Cu2ZnSn0.8Si0.2Se4 is a semiconductor with a band gap of 1.3 eV.

The band gap in CuNbN₂ amounts to around 1.3 eV.